Experimental results

compound, source, unit cell
Si0.988Al0.014Na0.007O2 (Pbcn), measured, "a = 4.1 Å, b = 5.05 Å, c = 4.49 Å"